Table 6. Band-gap energy of some solids
Material	Eg (eV)
Li2MnSnSe4	2.03
FeNi2Se4	0